- NdAlGe (I41md, noncentrosymmetric tetragonal I4_1md, 2 K): saturation moment per atom (measured) 0.9333 μB
- ErNi2B2C (I4/mmm, 2 K): saturation moment per atom (measured) 1.333 μB